LaPt₂Ge₂ is a metallic conductor, and has no band gap.

Pb0.91Ge0.09Se's band gap is around 0.28 eV.

LaRhGe₃ is metallic, so its band gap is 0 eV.

CsBiGeS₄ is a semiconductor. Its band gap is approximately 2.28 eV.